What is the bandgap of Li6PS5I? It is around 3.91 eV.

How wide is the bandgap in BaS? It's 3.8 eV.